| Material | Band gap (eV) |
|---|---|
| Na3PS4 | 4.05 |
| Bi2Te1.6S1.4 | 0.2 |
| CuV2S4 | 0 |
| CuSbS2 | 1.5 |